The band gap is 4.05 eV for Bi7O5F11, 3.9 eV for Li2SrTa2O7, 4.79 eV for Al0.2Ga1.8O3 and 3.7 eV for TmVO4.